The valence and conduction bands of VO2 are separated by 0.65 eV.

V6O13 is a narrow-gap material. Its band gap is 0.12 eV.

MnV2O6 is a semiconductor. Its band gap is 1.31 eV.

Mg3(VO4)2 is a wide-gap material whose band gap is around 3.85 eV.

For VH0.5, the band gap is zero.

Take the band gap of HoVO4 to be 3.79 eV.